With a band gap of 0.77 eV, Co₂Ge₃Te₃ is a semiconductor.

Mo0.91W0.09Te2 ($E_g$ = 0.98 eV) is a semiconductor.

Tl₂Te₃ possesses a band gap of 0.7 eV.

The band gap is 3.9 eV in Ca₂CdTeO₆, against 0.25 eV in RuTe₂.

Cd0.99Be0.01Te is known to have a band gap of approximately 1.53 eV.

ZrTe₃ is a metal ($E_g$ = 0 eV).

Going from Sb2Se1.5Te1.5 to Cd0.877Zn0.123Te, the band gap rises from 0.09 eV to 1.58 eV.

The valence and conduction bands of EuTe are separated by 2.0 eV.